Some typical values of the bandgap are 3.0 eV for Ba₃GeS₅, 0 eV for BaNi₂P₂, 2.4 eV for BaSnS₂, 2.8 eV for Ba₃In₂O₆, 3.0 eV for BaZr0.84Fe0.16O3 and 2.46 eV for Ba₂ThS₆.